ScPd2Sn has no band gap: it is a metal.

Rb2PdC2 is a semiconductor whose band gap is about 2.77 eV.

For palladium monosulfide (PdS), the band gap is about 1.6 eV.

GePdYb is a metal (Eg = 0 eV).

AsPd5 has a band gap of 0 eV. It is a metal.

The valence and conduction bands of TmSbPd are separated by 0.09 eV.

For UPd2Al3, the band gap is zero.

Pd1.25Te2 has no band gap: it is a metal.

CaPd2As2 is a metal, with no band gap.

Pd5B2 is a metal (Eg = 0 eV).